| Compound | Band gap (eV) |
|---|---|
| Zn | 0 |
| Zn3V2TeO10 | 2.96 |
| K2Zn3Se4 | 3.0 |
| CsYbZnS3 | 2.61 |